Measured properties

- AsSe (P21/c): unit cell (experimental) 26.63 Å³ per atom
- Cs3Bi2 (C2/c, 293 K): unit cell (experimental) 50.91 Å³ per atom
- Sc2Cu2Ge4O13 (P21/m): unit cell (experimental) 12.42 Å³ per atom
- CsTe2O6 (Fd-3m, 233 K): unit cell (experimental) a = 10.321 Å, 15.27 Å³ per atom